Reported measurements

- YbH2 (Pnma, powder): Slope of the bulk modulus of orthorhombic (Pnma) YbH2 with hydrostatic pressure (not uniaxial stress), B0' = dB/dP from a Murnaghan fit; positive means the crystal stiffens under compression. Uncertainty 0.45: value (measured) 4.75 GPa per GPa